Cu₂WO₄'s band gap is 1.97 eV.

Ti0.995V0.005O2 has a 3.21 eV band gap.

Going from CsZr0.5W1.5O6 to tin(IV) oxide (SnO₂), the band gap rises from 3.5 eV to 3.6 eV.

The valence and conduction bands of Ba₃GeO are separated by 0.58 eV.

Dicalcium cuprate possesses a band gap of 1.7 eV.

Take the band gap of manganese sesquioxide (Mn₂O₃) to be approximately 0.45 eV.

CsCa₂Nb₃O₁₀ is characterized by a band gap of 3.65 eV.

Thorium dioxide (ThO₂) is an insulator. Its band gap is 5.75 eV.

It takes 4.5 eV to lift an electron across the band gap of calcium gadolinium aluminate.